TiS3
Band gap: 1.07 eV

ScMo6S8
Band gap: 0 eV